Forbidden gap
- TlS: 0.9 eV
- La₃AsS₅Br₂: 2.83 eV